Pu₂TeO₂ is a semiconductor with a bandgap of 0.65 eV.

PuPt₂In₇ has a bandgap of 0 eV. It is a metal.